PbSeO4 has a wider energy gap (4.3 eV) than Ta2O5 (4.0 eV).